AgAl0.2Ga0.8O2 is a semiconductor with a bandgap of approximately 2.31 eV.

Consider BaAl2O4, which has a bandgap of 5.8 eV.

What is the bandgap of CaMg2AlN3? It is about 3.54 eV.

The bandgap of LaAl2Ge2 is 0 eV, as it is metallic.

The bandgap of Al0.8Ga0.2Sb is 1.49 eV.

The conduction band of AlP lies 2.45 eV above its valence band.